Laboratory data

Pd (Fm-3m, (100) face) | experimental | work function 5.48 eV
Bi2Se3 (R-3m, surface, (001) face, layered quintuple-layer structure) | experimental | work function 5.4 eV
Tm (P63/mmc, polycrystal) | experimental | work function 3.1 eV
Dy (P63/mmc, polycrystal) | experimental | work function 3.25 eV
TaSi2 (P6422) | experimental | work function 4.75 eV
Ag (Fm-3m, film) | experimental | work function 4.3 eV
MoS2 (P63/mmc, monolayer, single layer) | experimental | work function 4.49 eV
Au (Fm-3m, surface, fcc) | experimental | work function 5 eV
SnH5CI3N2 (Amm2, film) | experimental | work function 4.9 eV
Bi2Te3 (R-3m, surface, (0001) face, 300 K) | experimental | work function 5.1 eV
Zn1.12Sn0.88N2 (P63mc) | experimental | work function 4.4 eV
Ca (Fm-3m) | experimental | work function 2.87 eV